RhZr2
Gap: 0 eV

LaRh3B
Gap: 0 eV

NpRh2Sn
Gap: 0 eV

LaRhSn
Gap: 0 eV

RhY3
Gap: 0 eV

LuRh4B4
Gap: 0 eV

PrB2Rh2C
Gap: 0 eV

ZrRhSi
Gap: 0 eV

BiRh
Gap: 0 eV

LuRu2
Gap: 0 eV